| Crystal | $E_g$ (eV) |
|---|---|
| Ho₄O₄Se₃ | 1.34 |
| CsCdTbSe₃ | 2.67 |
| Pb0.83Sn0.17Se | 0.11 |
| AgIn₅Se₈ | 1.1 |
| RhSe₂ | 0.6 |
| Pb0.97Sn0.03Se | 0.24 |
| WSe₂ | 1.2 |
| CsInSn₂Se₆ | 1.78 |
| RbSmGeSe₄ | 2.2 |
| KEuPSe₄ | 1.88 |